Dicopper antimonide is a metal, with no gap. Take the gap of sodium antimonide (Na3Sb) to be 1.1 eV. How wide is the gap in Ca5Sb2(NH)2? It's about 1.88 eV. LiLa3SnS7 has a 2.4 eV gap. How wide is the gap in Y4Si3S12? It's 2.5 eV. CuLaPbS3 is a semiconductor with a gap of around 1.5 eV.